Going from ThNF to LaF₃, the band gap rises from 3.0 eV to 9.7 eV.

The valence and conduction bands of PbVO₂(SeO₃)F are separated by 2.69 eV.

What is the band gap of Hg₃NbF₆? It has none, as it is a metal.

Consider KF, which has a band gap of 10.8 eV.

SbF₃ has a 4.3 eV band gap.

The band gap in PbSnF₄ amounts to about 3.5 eV.

Take the band gap of Cs₂AgF₄ to be about 2.2 eV.

KPb₂C₂O₆F has a wider band gap (3.9 eV) than Zn(OH)F (3.6 eV).